The valence and conduction bands of KSbP₂S₆ are separated by 2.9 eV.

Mg₃Sb₂ is a semiconductor whose bandgap is 0.82 eV.

SbTeI exhibits a bandgap of approximately 1.28 eV.

With a bandgap of around 1.0 eV, Na₂KSb is a semiconductor.

KSnSb is a semiconductor whose bandgap is approximately 0.54 eV.

For Gd₄Sb₃, the bandgap is zero.